Ga4Pb4GeS12 is a semiconductor whose gap is around 2.35 eV. K(NiS)2 is a metallic conductor, and has no gap. The gap in Rb4GeP4S12 amounts to 3.0 eV. Sm2Ti2S2O5 (Eg = 2.0 eV) is a semiconductor.